Values from experiment

Bi4Se3 (R-3m, 573 K): Solubility limit of S in Bi4Se3 at 300 °C: the largest share of the Se that S can replace in single-phase Bi4(Se,S)3, the solid solution running from pure Bi4Se3 up to this limit by measurement -> value 65 mol % Bi4S3